What is the gap of Zn2In2S5? It is around 2.62 eV.

The valence and conduction bands of ZnIn2S4 (hexagonal) are separated by 2.29 eV.

The conduction band of CsZnPrTe3 lies approximately 2.12 eV above its valence band.

PrZnAsO (E_g = 1.9 eV) is a semiconductor.

AuZn3 has no gap: it is a metal.

The gap of Cu2ZnGeSe4 (1.63 eV) is narrower than that of ZnF2 (7.0 eV).

For K2Zn3S4, E_g = 3.7 eV.

CsGdZnS3 is a wide-gap material whose gap is around 3.7 eV.

The valence and conduction bands of RbZn2BBr2O3 are separated by 5.79 eV.